Experimental results

- FeB (Pnma, powder): unit cell (measured) a = 5.51 Å, b = 2.95 Å, c = 4.06 Å
- C3H8O4N3 (P21, 293 K): unit cell (measured) 9.12 Å³ per atom
- CH2O (P-1, 180 K): unit cell (measured) 7.89 Å³ per atom
- C6H21N4I3 (R3c, 100 K): unit cell (measured) a = 16.501 Å, c = 9.592 Å, 11.09 Å³ per atom
- CsPbBr3 (Pnma, film): unit cell (measured) a = 8.31 Å, b = 11.79 Å, c = 8.21 Å
- C16H34ClInN4 (C2/c, 113 K): unit cell (measured) 9.13 Å³ per atom
- Rb5Sb4 (C2/m, 250 K): unit cell (measured) a = 12.78 Å, b = 5.752 Å, c = 11.631 Å
- ZrTe2 (P-3m1): unit cell (measured) a = 3.956 Å, c = 6.657 Å
- Ni3In2S2 (R-3m, 293 K): unit cell (measured) a = 5.371 Å, c = 13.563 Å
- Rb2Pt3S4 (Fmmm): unit cell (measured) a = 6.39 Å, b = 10.84 Å, c = 13.3 Å, 25.59 Å³ per atom
- C38H54Cl4N4O13Zn2 (P1, 298 K): unit cell (measured) 9.64 Å³ per atom
- C12H12Cl4CuN2 (P-1, 273 K): unit cell (measured) 11.58 Å³ per atom